Laboratory data

- BaCu2S2 (I4/mmm): unit cell (measured) a = 3.91 Å
- C12H8CuIN2 (P-1, 293 K): unit cell (measured) 11.80 Å³ per atom